Band gap
- CrSiTe3: 0.4 eV
- Cs2In2Cl6: 3.0 eV
- CsPbBr0.9Cl2.1: 2.72 eV
- CsSnIBr2: 1.65 eV
- Cs3Sb0.96Bi1.04Cl9: 2.83 eV
- Cs2PbI2Cl2: 3.04 eV